The energy gap is 3.3 eV for Sb₅O₇I, 1.63 eV for BiSI, 2.0 eV for BiOBr0.875I0.125 and 1.31 eV for Cs₂Au₂I₆.